BaZr0.999Bi0.001O3
Bandgap: 4.9 eV

Ba₄SiSb₂Se₁₁
Bandgap: 1.43 eV

BaCu₂S₂
Bandgap: 2.3 eV

Ba₂As₂S₅
Bandgap: 2.02 eV

Ba₃GeTeS₄
Bandgap: 2.5 eV

BaSe
Bandgap: 3.7 eV

Ba2As2S4.8Se0.2
Bandgap: 1.92 eV

KBa₂SnS₄Cl
Bandgap: 2.3 eV

Ba₃Fe₂O₅Cu₂S₂
Bandgap: 1.03 eV

Ba₅(BO₃)₃F
Bandgap: 5.3 eV